Consider Bi4O5I2, which has a band gap of approximately 2.18 eV. BiSbYO4Cl is a semiconductor whose band gap is 2.35 eV. What is the band gap of BiPd2? It has none, as it is a metal. Take the band gap of Bi2InTaO7 to be 2.81 eV. Another example is BiBr, with a band gap of around 0.22 eV. Bi3O4Cl is a semiconductor whose band gap is about 2.8 eV. Consider BiOIO3, which has a band gap of 3.2 eV. CuBiSeCl2 ($E_g$ = 1.33 eV) is a semiconductor. PbBi0.4Sb1.6Te4 has a 0.16 eV band gap. It takes around 2.95 eV to lift an electron across the band gap of Cs3Sb0.26Bi1.74Cl9.